Eg(Sr₂MgSi₂O₇) = 7.0 eV.

MgSiP₂ exhibits a band gap of around 2.03 eV.

Li₂MgSnSe₄ exhibits a band gap of 2.62 eV.

It takes around 0.54 eV to lift an electron across the band gap of Mg₂Ge.